The valence and conduction bands of TmNiSb are separated by 0.26 eV. BiNi is a metal, with no band gap. For DyNi2B2C, the band gap is zero. The conduction band of Ni3(PO4)2 lies 4.74 eV above its valence band.